The energy gap is 0 eV for UAu2Si2, 0 eV for CaIrSi3, 0 eV for LaCo9Si4, 3.75 eV for BaGa2SiS6, 0 eV for CrSi, 0.63 eV for SrAlSiH, 0.86 eV for Ge0.8Si0.2, 1.54 eV for Fe2SiS4, 0 eV for IrSiZr and 2.34 eV for Ce2SiS5.